Take the band gap of CdAs2 to be about 1.0 eV.

SiAs's band gap is 1.45 eV.

The conduction band of La5As2S9Cl3 lies about 2.87 eV above its valence band.

What is the band gap of CoAs? It has none, as it is a metal.

For As4S4, $E_g$ = 2.5 eV.

ZnAs2 has a band gap of 0.92 eV.